Experiment gives TiO2 (I41/amd) a unit cell of a = 3.73 Å, c = 9.37 Å, 10.86 Å³ per atom.
Experiment gives Na4B2O5 (C2/c) a unit cell of a = 10.618 Å, b = 8.015 Å, c = 6.287 Å.
Experiment gives C7H14Cl2O2 (P1, 173 K) a unit cell of 9.83 Å³ per atom.
Experiments find that Co3ZnN (Pm-3m, film) has a unit cell of a = 3.743 Å.
Experiment gives TeI (C2/m) a unit cell of a = 15.383 Å, b = 4.182 Å, c = 11.999 Å.
Experiments find that H2C6BrF3 (Pc, 270 K) has a unit cell of 13.63 Å³ per atom.
Experiment gives Tl2Hg2PdCl8 (C2/m) a unit cell of c = 9.752 Å.
Experiment gives Sr2CoWO6 (P21/c) a unit cell of 12.39 Å³ per atom.
Experiment gives C2O2N2Cl (P21/c, 150 K) a unit cell of 13.96 Å³ per atom.
Experiments find that Yb (P63/mmc) has a unit cell of a = 3.88 Å, c = 6.386 Å, 41.63 Å³ per atom.
Experiment gives Ca0.7283Mn0.02Gd0.1678Mo0.7483W0.2517O4 (I41/a, tetragonal scheelite) a unit cell of c = 11.417 Å.
Experiments find that CsLiP2O6 (Fdd2, 296 K) has a unit cell of a = 19.009 Å, b = 19.402 Å, c = 13.18 Å, 15.19 Å³ per atom.
Experiment gives C5H3N4SCl3 (P21/c, 153 K) a unit cell of 14.47 Å³ per atom.
Experiments find that K2VO2F3 (Pnma) has a unit cell of a = 7.379 Å, b = 5.64 Å, c = 11.413 Å, 14.84 Å³ per atom.
Experiment gives CaLi2Pb (Fm-3m) a unit cell of a = 6.984 Å.
Experiment gives Tm4Mo4O11 (Pbam, 293 K) a unit cell of a = 10.587 Å, b = 15.713 Å, c = 5.628 Å, 12.32 Å³ per atom.
Experiment gives BH3 (P21/c) a unit cell of 9.92 Å³ per atom.
Experiment gives Si0.5Ge0.5 (Ia-3) a unit cell of a = 6.78 Å.
Experiment gives Ba0.9K0.1Fe2As2 (Fmmm, orthorhombic, 10 K) a unit cell of a = 5.601 Å, b = 5.562 Å, c = 13.014 Å.
Experiments find that Tm5Ni2In4 (Pbam, polycrystal, 295 K) has a unit cell of c = 3.541 Å.
Experiment gives CrTe (P63/mmc, NiAs-type hexagonal) a unit cell of a = 3.997 Å, c = 6.222 Å.
Experiment gives AlBO3 (R-3c) a unit cell of a = 4.464 Å, c = 13.745 Å, 7.91 Å³ per atom.
Experiments find that Cs3Mo2I9 (P63/mmc) has a unit cell of a = 8.137 Å, c = 19.619 Å, 40.18 Å³ per atom.
Experiment gives CaPd2Ge2 (I4/mmm, powder, ThCr2Si2-type tetragonal, 300 K) a unit cell of a = 4.322 Å, c = 9.967 Å.